Values from experiment

According to lab measurements, LiSrCoF6 (P21/c, powder) has a unit cell of c = 10.21 Å.

According to lab measurements, Tm4Mn4Sn7 (I4/mmm) has a unit cell of a = 14.88 Å, c = 5.84 Å, 21.5 Å³ per atom.

In the laboratory, KHS2O7 (P21/c) shows a unit cell of a = 7.17 Å, b = 10.44 Å, c = 8.29 Å.

In the laboratory, CuH6BrN2 (C2/c, 100 K) shows a unit cell of 11.3 Å³ per atom.

In the laboratory, Mg3Si2H4O9 (P63cm, 293 K) shows a unit cell of a = 5.32 Å, c = 14.55 Å, 9.9 Å³ per atom.

According to lab measurements, CdTe (F-43m) has a unit cell of a = 6.48 Å, 34.0 Å³ per atom.

According to lab measurements, RbPPbS4 (P212121, 153 K) has a unit cell of a = 6.4 Å, b = 6.69 Å, c = 17.3 Å, 26.4 Å³ per atom.

According to lab measurements, Dy2Si3Ni (P6/mmm) has a unit cell of a = 3.97 Å, c = 4.01 Å.

In the laboratory, PrPaO4 (Fm-3m) shows a unit cell of a = 5.47 Å.

In the laboratory, C14H14I6Sn (Cc, 300 K) shows a unit cell of 16.9 Å³ per atom.

According to lab measurements, Si4Mo2P4O23 (P-1) has a unit cell of 13.7 Å³ per atom.

In the laboratory, MgMoH2O5 (P-1) shows a unit cell of 11.8 Å³ per atom.

In the laboratory, Cu1.18Mn0.83As0.99 (P4/nmm) shows a unit cell of a = 3.81 Å, c = 6.31 Å.

In the laboratory, Ba9Nb2CN10O (P-1) shows a unit cell of 20.4 Å³ per atom.

In the laboratory, AgCON (P21/m) shows a unit cell of 14.9 Å³ per atom.

According to lab measurements, CuInSe1.5S0.5 (I-42d) has a unit cell of a = 5.72 Å.

According to lab measurements, Zn3As2 (P42/nmc) has a unit cell of a = 8.32 Å, c = 11.76 Å, 20.3 Å³ per atom.

In the laboratory, ErTlS2 (R-3m) shows a unit cell of a = 3.96 Å, c = 22.47 Å, 25.4 Å³ per atom.

According to lab measurements, Ti0.9908Bi0.0092O2 (I41/amd) has a unit cell of a = 3.79 Å, c = 9.5 Å.

In the laboratory, TaSiRh (Pnma) shows a unit cell of a = 6.37 Å, b = 3.75 Å, c = 7.3 Å, 14.5 Å³ per atom.

In the laboratory, Cs2HfCl6 (Fm-3m, powder, 12 K) shows a unit cell of a = 10.3 Å.

According to lab measurements, SbI3Cl8 (P-1) has a unit cell of 31.3 Å³ per atom.

In the laboratory, ZrAu4 (Pnma) shows a unit cell of a = 5.01 Å, b = 4.84 Å, c = 14.29 Å.

According to lab measurements, C4H9F3Si (P21/m) has a unit cell of a = 6.33 Å, b = 9.6 Å, c = 6.47 Å.

According to lab measurements, Pd5HgSe (P4/mmm, powder) has a unit cell of a = 4.01 Å, c = 7.04 Å.

According to lab measurements, Ba3SnO (Pm-3m) has a unit cell of a = 5.45 Å, 32.3 Å³ per atom.

In the laboratory, Ca2MgWO6 (P21/c, powder) shows a unit cell of a = 5.42 Å, b = 5.55 Å.

In the laboratory, KRb2InF6 (I4/m, 270 K) shows a unit cell of a = 6.42 Å, c = 9.1 Å, 18.8 Å³ per atom.

In the laboratory, V2Cu2O7 (Fdd2) shows a unit cell of a = 8.38 Å, b = 20.64 Å, c = 6.44 Å, 12.7 Å³ per atom.

In the laboratory, Cs3TbF6 (Fm-3m) shows a unit cell of a = 9.8 Å, 23.5 Å³ per atom.

In the laboratory, ScCo2Sn (Fm-3m) shows a unit cell of a = 6.19 Å, 14.8 Å³ per atom.

In the laboratory, TiP3O9 (Cc, 298 K) shows a unit cell of 12.6 Å³ per atom.